The accepted value for the bandgap of LiGa0.55In0.45Te2 is 1.84 eV. The conduction band of LaGaS2O lies 3.0 eV above its valence band. The bandgap in LiGaS2 amounts to about 4.15 eV. GaSe0.32Te0.68's bandgap is approximately 1.77 eV. Another example is SrGa2O4, with a bandgap of approximately 4.7 eV. CsFe2As2 is a metallic conductor, and has no bandgap. AlFe is a metal ($E_g$ = 0 eV). The bandgap of BiFeWO6 is approximately 2.35 eV. It takes 2.3 eV to lift an electron across the bandgap of NaFe(WO4)2. With a bandgap of 1.36 eV, Fe2GeS4 is a semiconductor.